Experiments find that LaTeAs (Pnma, 153 K) has a unit cell of a = 7.835 Å, b = 4.172 Å, c = 10.299 Å, 28.05 Å³ per atom.
Experiments find that BaPrMn2O6 (Pm-3m, 295 K) has a unit cell of a = 3.893 Å.
Experiments find that ZrSiS (P4/nmm, tetragonal layered) has a unit cell of a = 3.546 Å, c = 8.055 Å.
Experiment gives As2Ir (P21/c) a unit cell of 17.34 Å³ per atom.